The band gap of bismuth dioxide (BiO2) (2.0 eV) is narrower than that of BiSnSbO6 (2.83 eV).

Consider lithium metagermanate (Li2GeO3), which has a band gap of around 6.0 eV.

La3Ir3O11 is a narrow-gap material with a band gap of 0.06 eV.